Laboratory data

- InPd5Se (P4/mmm, powder): Fractional height z of the Pd atoms on site 4i (0, 1/2, z) when all the In of Pd5InSe is replaced by Hg (Pd5HgSe, x = 1), with the Hg/In plane at z = 0 and Se at z = 1/2; it is higher than the 0.28111 quoted for Pd5InSe: value (measured) 0.2891 fraction of c